Reported measurements

compound	unit cell (experimental)
NaCdCo2F7 (Fd-3m, powder, cubic pyrochlore, Na/Cd disordered on 16d, 300 K)	a = 10.36 Å
YSb (Fm-3m, powder, rock salt)	a = 6.16 Å
NpB2C (R-3m, ThB2C-type rhombohedral, hexagonal setting, 295 K)	a = 6.53 Å, c = 10.77 Å
Gd2NCl3 (Pbcn, powder)	b = 6.73 Å
H3C3BrO2 (Cmc21, 291 K)	a = 6.5 Å, b = 10.85 Å, c = 6.43 Å, 12.6 Å³ per atom
Li3Hg (Fm-3m)	a = 6.56 Å, 17.7 Å³ per atom
Ca0.25Sr0.75WO4 (I41/a, nanostructure)	a = 5.38 Å, c = 11.82 Å
BaCaC2O6 (P21)	13.4 Å³ per atom